LiNiO2 is a narrow-gap material with a band gap of 0.4 eV. NbNi2Sn is a metal ($E_g$ = 0 eV). TiNi2Al is a metallic conductor, and has no band gap. Li2NiSn3S8 is a semiconductor with a band gap of around 1.35 eV. CeNiGe3 has no band gap: it is a metal. The band gap of Ni2MnGa is 0 eV, as it is metallic.